Another example is K2Cu2GeS4, with a band gap of about 2.3 eV.

Mg2Cu is a metal, with no band gap.

CuCd2InSe4 is a semiconductor with a band gap of 1.05 eV.

The band gap of CsCuPSe3 is around 2.44 eV.

For Cu3NbS3.2Se0.8, the band gap is approximately 2.43 eV.

Ba3In2O5Cu2S0.5Se1.5 has a wider band gap (1.44 eV) than Cu1.85Zn0.66Cd0.44SnS4.1 (1.41 eV).

CuZn has a band gap of 0 eV. It is a metal.

Take the band gap of RbHfCuS3 to be approximately 1.7 eV.

CuGa0.95In0.05Se2 (E_g = 1.65 eV) is a semiconductor.